CuIn0.88Ga0.12Se2 is known to have a band gap of approximately 1.02 eV. FeGa2.466Al0.534 (E_g = 0.35 eV) is a narrow-gap material. The valence and conduction bands of LaGaO3 are separated by about 4.4 eV. With a band gap of around 3.5 eV, CdGa2O4 is a wide-gap material. Ga4Pb4GeS12 is a semiconductor with a band gap of about 2.35 eV. The band gap of Ga2Te3 is 1.1 eV. Another example is Cu0.65Ga0.615Ge0.375S2, with a band gap of 2.36 eV. With a band gap of about 2.88 eV, Y3GaS6 is a semiconductor. It takes 3.39 eV to lift an electron across the band gap of Ga0.999Eu0.001N. Ga1.04In0.96P2 has a 1.9 eV band gap.